Laboratory data

compound & method & unit cell \\
\hline
Li3TeHO4 (P21/m, 293 K) & experiment & 11.85 Å³ per atom \\
AgDyMo2O8 (I-4) & experiment & a = 5.226 Å, c = 11.459 Å \\
FeWN2 (P63/mmc, film) & experiment & a = 2.863 Å, c = 10.913 Å \\
HoCoB5O10 (P21/c) & experiment & 8.87 Å³ per atom \\
C6H4O4N3Cl (P-1, 293 K) & experiment & 11.44 Å³ per atom \\
K2Pr4Cl9O2 (P21/m) & experiment & 25.20 Å³ per atom \\
YbP2H4NO7 (P21/c, 120 K) & experiment & 11.53 Å³ per atom \\
CaFeSi2O6 (C2/c, 298 K) & experiment & 11.27 Å³ per atom \\